LuAu is a metal ($E_g$ = 0 eV). The valence and conduction bands of Cd(LuS2)2 are separated by 2.5 eV. Ir2Lu has a bandgap of 0 eV. It is a metal. LuGa5Co has no bandgap: it is a metal. Ge10Lu5Rh4 has a bandgap of 0 eV. It is a metal. What is the bandgap of LuCoC2? It has none, as it is a metal.